Tl₃Y is a metallic conductor, and has no band gap. The accepted value for the band gap of yttrium iridate is around 0.4 eV. What is the band gap of Y₂C₂Br₂? It has none, as it is a metal. What is the band gap of YNiBC? It has none, as it is a metal.